What is the gap of Eu₂MnGe₂S₆O? It is around 2.34 eV. NaSn0.5Mn0.5S2's gap is around 0.7 eV.